It takes about 1.82 eV to lift an electron across the band gap of CuGa3Se5. CuTeI is a semiconductor. Its band gap is 1.4 eV. The valence and conduction bands of Cu2HgSnSe4 are separated by 0.17 eV. Cu2CeSe3's band gap is 0.22 eV. The accepted value for the band gap of Sr2ScO3CuSe is about 2.95 eV. For LaOCuS, the band gap is 3.1 eV.